Ru2YZn20 has no band gap: it is a metal. The band gap is 1.3 eV in Cu2ZnSn0.8Si0.2Se4, against 0.4 eV in ZnSnSb2. LaMgZn2 has a band gap of 0 eV. It is a metal. What is the band gap of Zn2NBr? It is about 3.28 eV. How wide is the band gap in Cu2ZnSn0.3Ge0.7S4? It's about 1.98 eV. The band gap of K2ZnS2 is around 3.9 eV. Cs3ZnI5 is a wide-gap material. Its band gap is 4.33 eV. K3Rb3Zn4Sn3Se13 is a semiconductor with a band gap of 2.6 eV. LiZnAs has a 1.51 eV band gap.